Some typical values of the energy gap are 1.26 eV for KBi3S5, 3.49 eV for KB3P2S10, 2.2 eV for K2CdSnS4, 6.2 eV for KI, 6.36 eV for KSrCO3F, 0 eV for KC8, 4.01 eV for K2SbF2Cl3, 0 eV for K2Cr3As3, 0 eV for KOs2O6 and 3.8 eV for K2SrTa2O7.